| Material | Bandgap (eV) |
|---|---|
| cuprous tetrachloroaluminate | 4.39 |
| samarium oxide chloride | 4.74 |
| Bi₂YO₄Cl | 2.5 |
| Cs₂AgTlCl₆ | 1.96 |
| NH₄Zn₂BO₃Cl₂ | 6.53 |
| cesium tin(IV) chloride (Cs₂SnCl₆) | 3.9 |